The band gap of Rb2ZrCl4Br2 is 3.78 eV. The band gap of MgBr2 is 8.2 eV. NaBr is known to have a band gap of 7.5 eV. It takes around 2.47 eV to lift an electron across the band gap of PbBiO2Br.